Band-gap energy
- CsSnBr2Cl: 2.1 eV
- CuAlBrCl3: 4.39 eV